As measured, Tm (P63/mmc) is found to have a shear modulus of 30.5 GPa. Ti0.89Mo0.11 (Im-3m, beta (bcc solid solution)) was studied experimentally, and its shear modulus equals 40.15 GPa.